Band gap
- strontium orthostannate (Sr2SnO4): 4.6 eV
- Sr3Ir4Sn13: 0 eV